The bandgap is 2.56 eV in LaSO, against 0.33 eV in PbS0.5Se0.5.